Values from experiment

composition	value (experimental) [1e-6]
Fe (Im-3m, 4.2 K): Magnetostriction constant lambda111 of bcc Fe at 4.2 K (fractional length change along [111] when magnetized along [111]). It sets the magnetic anisotropy induced by a uniaxial stress s along [111], tensile positive: E(M along [111]) - E(M perpendicular) = -(3/2) lambda111 s. Negative means that tension along [111] makes [111] a harder magnetic axis	-30